La₂CrO₆
Bandgap: 2.39 eV

NaH₃(SeO₃)₂
Bandgap: 4.95 eV

LuFeO₃
Bandgap: 2.06 eV

LuMnO₃
Bandgap: 1.1 eV

Bi₄Ge₃O₁₂
Bandgap: 4.1 eV

C₅H₆IN₃O₂
Bandgap: 2.53 eV